Some typical values of the band gap are 2.2 eV for Cu2ZnSn0.1Ge0.9S4, 3.52 eV for Cu6Si6O18, 0.9 eV for KZrCuSe3, 2.2 eV for Cu2V2O7, 0 eV for CuSSe and 2.15 eV for Cu0.88Ga0.815Ge0.17S2.